| composition | elastic constant C12 [GPa], experimental |
|---|---|
| NaClO3 (P213, at 298 K, by ultrasonic pulse superposition, on a single crystal) | 14 |